Table 5. Gap of some solids
Material	Eg (eV)
NaSnP	0.95
nickel phosphorus triselenide (NiPSe₃)	1.2
TlBiP₂S₆	1.81
LiMgP	2.43